{"formula": "CaCsFe4As4 (P4/mmm)", "source": "lab-measured", "unit cell": "a = 3.89 Å, c = 13.41 Å"}
{"formula": "ZrCl2 (R3m)", "source": "lab-measured", "unit cell": "a = 3.38 Å, c = 19.38 Å, 21.3 Å³ per atom"}
{"formula": "Cs2TiCl6 (Fm-3m, powder)", "source": "lab-measured", "unit cell": "a = 10.23 Å"}
{"formula": "K3FeO2 (P41212)", "source": "lab-measured", "unit cell": "a = 6.04 Å, c = 14.07 Å, 21.4 Å³ per atom"}
{"formula": "ZnSiP2 (I-42d, chalcopyrite)", "source": "lab-measured", "unit cell": "a = 5.4 Å, c = 10.45 Å"}
{"formula": "ZnGa1.99Cr0.01O4 (Fd-3m, doped, normal spinel, 300 K)", "source": "lab-measured", "unit cell": "a = 8.33 Å"}
{"formula": "La2BiN (P4/nmm)", "source": "lab-measured", "unit cell": "a = 4.81 Å, c = 9.48 Å"}
{"formula": "K3FeC6N6 (Pbcn)", "source": "lab-measured", "unit cell": "a = 10.4 Å, b = 8.38 Å, c = 13.42 Å, 18.3 Å³ per atom"}
{"formula": "La0.55Ho0.45 (R-3m, 9-layer polytype)", "source": "lab-measured", "unit cell": "c = 26.33 Å"}
{"formula": "Mg0.8Ni0.2Al2O4 (Fd-3m)", "source": "lab-measured", "unit cell": "a = 8.07 Å"}
{"formula": "Ho2O3 (Ia-3)", "source": "lab-measured", "unit cell": "a = 10.58 Å, 14.8 Å³ per atom"}
{"formula": "ScAlAg2 (Fm-3m)", "source": "lab-measured", "unit cell": "a = 6.56 Å, 17.7 Å³ per atom"}
{"formula": "CdTeMoO6 (P-421m, 293 K)", "source": "lab-measured", "unit cell": "a = 5.29 Å, c = 9.07 Å, 14.1 Å³ per atom"}
{"formula": "Sb2CS3NF11 (P-1, 123 K)", "source": "lab-measured", "unit cell": "17.0 Å³ per atom"}
{"formula": "AgGaSe2 (I-42d)", "source": "lab-measured", "unit cell": "a = 5.97 Å, c = 10.87 Å"}
{"formula": "K2Ni3Se4 (Fddd)", "source": "lab-measured", "unit cell": "a = 6 Å, b = 10.47 Å, c = 26.5 Å"}